NdCuTeO
Bandgap: 2.26 eV

Bi2Te2.1Se0.9
Bandgap: 0.33 eV

TeO2
Bandgap: 3.8 eV

Ag2GeTe3
Bandgap: 0.25 eV

Ni3TeO6
Bandgap: 2.6 eV

Pd1.25Te2
Bandgap: 0 eV

ThC2
Bandgap: 0 eV

ThB
Bandgap: 0 eV

ThNi2Al3
Bandgap: 0 eV

Ir2Th
Bandgap: 0 eV